OsMo has a band gap of 0 eV. It is a metal.

MoIr is metallic, so its band gap is 0 eV.

LiMo6Se8 is a metal, with no band gap.

Consider LiLu(MoO4)2, which has a band gap of approximately 3.58 eV.

CdMo6S8 is a metal (E_g = 0 eV).

What is the band gap of PrMo6S8? It has none, as it is a metal.

For AgLu(MoO4)2, E_g = 3.08 eV.

Dy2Mo2O7 is characterized by a band gap of 0.17 eV.

HoMo6S8 is metallic, so its band gap is 0 eV.

Take the band gap of Mo0.91W0.09Te2 to be 0.98 eV.